[measured] Ti (P63/mmc, 1152 K): Specific enthalpy of the hcp (alpha) to bcc (beta) transformation of Ti, H(bcc) minus H(hcp), evaluated at 1152 K; positive means heat is absorbed on going to bcc (uncertainty 6%): value = 89.9 kJ/kg